The valence and conduction bands of Rb₄GeP₄S₁₂ are separated by about 3.0 eV. KHfCuS₃ exhibits a band gap of approximately 1.7 eV.